The band gap of Ag5P(S2Cl)2 (2.71 eV) is narrower than that of Cs2PbI2Cl2 (3.04 eV). The band gap in NaBa4Ge3S10Cl amounts to around 3.49 eV. Consider Cs3Sb0.26Bi1.74Cl9, which has a band gap of 2.95 eV. Potassium chlorate(VII) is an insulator. Its band gap is 6.0 eV. What is the band gap of Ce7Ni3? It has none, as it is a metal. Ce5Rh4 has a band gap of 0 eV. It is a metal. For CeIr2, the band gap is zero. Cerium scandate (CeScO3) is a semiconductor with a band gap of 2.91 eV. Ce2Sn5 is a metallic conductor, and has no band gap.